Measured properties

## RbCl (Fm-3m)
Experimental results
melting point: 993 K